Table 3. Forbidden gap of some solids
Material	Eg (eV)
TaReSi	0
TaP	0
Ba2ScTaO6	4.66
CsTaWO6	3.5
CrTaO4	2.82
Ta5Ge3	0